Some typical values of the gap are 0 eV for SrFe2P2, 10.33 eV for strontium tetraborate, 3.8 eV for K2SrTa2O7 and 3.14 eV for SrLa2Ti3O10.